Measured properties

HCNO (C2/c, 293 K) by measurement -> unit cell 10.08 Å³ per atom
Yb4Sb6Rh7 (Im-3m, 293 K) by measurement -> unit cell a = 8.652 Å, 19.05 Å³ per atom
LaPb3 (Pm-3m) by measurement -> unit cell a = 4.893 Å, 29.29 Å³ per atom
ThNCl (P4/nmm) by measurement -> unit cell a = 4.097 Å, c = 6.895 Å